[experimental] Ti5Sn3 (P63/mcm, 1173 K): Maximum solid solubility of Ta in Ti5Sn3 at 1173 K, in atomic percent of all atoms in the phase (a solubility limit from the Ti-Ta-Sn isothermal section, not an energy): value = 5.9 at.% Ta